Sn4Ir
Band gap: 0 eV

Ir6In32S21
Band gap: 1.48 eV

IrGe
Band gap: 0 eV

GeIrZr
Band gap: 0 eV